BaC6
Energy gap: 0 eV

Rb2HC3N3O3
Energy gap: 4.96 eV